Laboratory data

composition & method & saturation moment per atom [μB] \\
\hline
CeMnSi2 (Cmcm, powder, 4.2 K) & experiment & 0.5 \\
Mn1.6Fe1.4Sn (P63/mmc, 5 K) & experiment & 1.217 \\
PrFe2Ge2 (I4/mmm, along c, 2 K) & experiment & 0.6 \\
PrTiFe11 (I4/mmm, 10 K) & experiment & 1.748 \\
CrBr3 (R-3, 2 K) & experiment & 0.7125 \\
DyCoAl (P63/mmc, 4.2 K) & experiment & 2.273 \\
EuC2 (I4/mmm) & experiment & 2.333 \\
EuAl2.72Ga1.28 (I4/mmm, 1.8 K) & experiment & 1.4 \\
EuMg2Sb2 (P-3m1, trigonal CaAl2Si2-type, 1.8 K) & experiment & 1.4 \\
Fe0.5Pd0.5 (Fm-3m) & experiment & 1.604 \\
Co0.13Fe2.87O4 (Fd-3m, nanostructure, 5 K) & experiment & 0.5019 \\
SmMn2Ge0.2Si1.8 (I4/mmm, 1.5 K) & experiment & 0.336 \\